Trinickel tetraselenide (Ni₃Se₄) has a forbidden gap of 0 eV. It is a metal.

YbMo₆Se₈ is a metal, with no forbidden gap.

What is the forbidden gap of Cu2ZnSn0.8Si0.2Se4? It is 1.3 eV.

SnSe0.67S0.3I0.03 is a semiconductor. Its forbidden gap is around 0.97 eV.

Take the forbidden gap of Fe0.17ZrSe2 to be 0.43 eV.

Dialuminum triselenide has a 3.1 eV forbidden gap.

Consider KAgPSe₃, which has a forbidden gap of 2.39 eV.

Cu₇GeSe₅I is characterized by a forbidden gap of around 1.37 eV.

Cs₂MgSn₃Se₈ exhibits a forbidden gap of about 1.92 eV.

For Ho₄O₄Se₃, $E_g$ = 1.34 eV.